The valence and conduction bands of Ba2FeBiS5 are separated by approximately 1.28 eV.

Consider Ba2ThS6, which has a band gap of about 2.46 eV.